Consider Zn3GaInS6, which has a bandgap of approximately 3.26 eV.

ThGa4Co is a metallic conductor, and has no bandgap.